CuBaSiTe3 has a 1.65 eV gap. CsBaAsS4 is characterized by a gap of 2.91 eV. Cu2BaSnSe4 has a 1.72 eV gap. The accepted value for the gap of BaTaO2N is 1.8 eV.